Measured properties

LaCrSb3 (Pbcm, orthorhombic layered LaCrSb3 type, 300 K) | measured | unit cell a = 13.284 Å, b = 6.213 Å, c = 6.116 Å
CaMg2Bi2 (P-3m1, powder, CaAl2Si2 type, trigonal, 300 K) | measured | unit cell a = 4.733 Å, c = 7.678 Å
Cu8GeS6 (Pmn21, 293 K) | measured | unit cell a = 7.045 Å, b = 6.966 Å, c = 9.87 Å, 16.15 Å³ per atom
FeSi2 (Cmce) | measured | unit cell a = 9.863 Å, b = 7.791 Å, c = 7.833 Å, 12.54 Å³ per atom
Sn4Au (Aea2) | measured | unit cell a = 6.512 Å, b = 6.516 Å, c = 11.707 Å, 24.84 Å³ per atom
DyAgPb (P63/mmc) | measured | unit cell a = 4.744 Å, c = 7.415 Å
CrHO2 (Pmn21) | measured | unit cell a = 2.957 Å
TaNbVTiAl0.6 (Im-3m, BCC solid solution) | measured | unit cell a = 3.227 Å
C6H4BI (C2/m, 293 K) | measured | unit cell 13.15 Å³ per atom
LiN3(H2O) (P63/mcm) | measured | unit cell a = 9.24 Å, c = 5.601 Å
Ba2Ni5Ge4 (C2/m) | measured | unit cell a = 12.523 Å, b = 4.056 Å, c = 9.503 Å
UH8C6O6 (P-1, 293 K) | measured | unit cell 10.54 Å³ per atom
Cs2SO4 (Pnma) | measured | unit cell a = 6.21 Å, b = 10.88 Å, c = 8.19 Å, 19.76 Å³ per atom
Ge (Fd-3m) | measured | unit cell a = 5.657 Å, 22.63 Å³ per atom
Lu(Fe2Ge)2 (P42/mnm, polycrystal, 60 K) | measured | unit cell a = 7.199 Å, c = 3.866 Å
NdP5O14 (P21/c, 210 K) | measured | unit cell 12.78 Å³ per atom